Sr2PbO4 and BaLa4Ti4O15 have forbidden gaps of 1.75 and 3.85 eV, respectively.

With a forbidden gap of about 3.09 eV, Ba2V2O7 is a wide-gap material.

The forbidden gap in K2Fe4O7 amounts to 1.44 eV.